CdCl2
Bandgap: 6.4 eV

Cd0.56Mg0.44Se
Bandgap: 2.7 eV

Li2CdSnS4
Bandgap: 3.26 eV

CdSc2S4
Bandgap: 2.3 eV

Cd0.277Hg0.723Te
Bandgap: 0.2 eV

Rb2Au2Cd2S4
Bandgap: 2.81 eV

Eu(CdSb)2
Bandgap: 0.52 eV

Cd
Bandgap: 0 eV

CsCdCeSe3
Bandgap: 2.4 eV

Cu2CdSnSe4
Bandgap: 0.94 eV